| Crystal | E_g (eV) |
|---|---|
| cobalt titanium trioxide | 2.25 |
| CeCrGe3 | 0 |
| CeCrB4 | 0 |
| chromium(III) oxide chloride (CrOCl) | 2.8 |
| ZnCr2Se4 | 1.28 |
| erbium chromite (ErCrO3) | 3.28 |